Values from experiment

## USO (P4/nmm, at low temperature)
Lab-measured results
magnetic order: antiferromagnetic

## AgCrS2 (R3m, in double ferromagnetic stripes coupled antiferromagnetically, at 1.5 K, by neutron diffraction, on a powder)
Lab-measured results
magnetic order: antiferromagnetic

## LiV2O4 (Fd-3m, down to 0.03 K, by nuclear magnetic resonance, on a polycrystal)
Lab-measured results
magnetic order: none

## Ni3Si5Sm2 (Ibam, of the Sm moments, for Sm)
Lab-measured results
magnetic order: antiferromagnetic

## NiSe2 (Pa-3, a Pauli paramagnet, down to 1.6 K, by NMR and magnetic susceptibility)
Lab-measured results
magnetic order: none

## AgF2 (Pbca, at low temperature)
Lab-measured results
magnetic order: antiferromagnetic

## HoInPt (P-62m, by neutron diffraction, on a single crystal, at low temperature)
Lab-measured results
magnetic order: ferromagnetic

## Ce2O3 (P-3m1, at about 2 K, by muon spin rotation and neutrons, on a polycrystal)
Lab-measured results
magnetic order: antiferromagnetic

## Ce2RhIn8 (P4/mmm, in an incommensurate pattern, at low temperature)
Lab-measured results
magnetic order: antiferromagnetic

## ErSi (Cmcm, doubling the 4.2 Å and 3.8 Å axes, by neutron diffraction, on a powder, at low temperature)
Lab-measured results
magnetic order: antiferromagnetic

## V3S4 (C2/m, at low temperature)
Lab-measured results
magnetic order: antiferromagnetic

## UPtGa5 (P4/mmm, with ferromagnetic coupling within the basal plane, by neutron diffraction, at low temperature)
Lab-measured results
magnetic order: antiferromagnetic

## Nd2NiO4 (P42/ncm, of the Nd moments, for Nd)
Lab-measured results
magnetic order: antiferromagnetic

## ErBi (Fm-3m, rock salt (NaCl type))
Lab-measured results
magnetic order: antiferromagnetic

## Ho4FeGa12 (Im-3m, of the Ho moments, from the magnetic susceptibility, on flux-grown crystals, at low temperature, for Ho)
Lab-measured results
magnetic order: antiferromagnetic

## CrN (Fm-3m, in alternating double ferromagnetic sheets, with an orthorhombic distortion, by neutron diffraction)
Lab-measured results
magnetic order: antiferromagnetic